Cs2Cd3Te4 has a wider band gap (2.45 eV) than Cs4GeP4Se12 (2.0 eV). The valence and conduction bands of Cs2NaVCl6 are separated by 2.64 eV. The band gap of cesium chloroplatinate is approximately 2.16 eV. CsCa2Nb3O10 is a wide-gap material whose band gap is around 3.65 eV. Cesium europium tribromide has a band gap of around 2.9 eV. Cs4PbCl6 exhibits a band gap of around 4.37 eV. E_g(CsSc(SeO3)2) = 5.2 eV. CsSnCl0.3Br2.7 is characterized by a band gap of approximately 1.87 eV. Caesium iodide's band gap is approximately 6.2 eV.